C24H66N6O3Bi3I17 is known to have a band gap of approximately 1.59 eV.

SBT (SrBi2Ta2O9) (E_g = 4.0 eV) is a wide-gap material.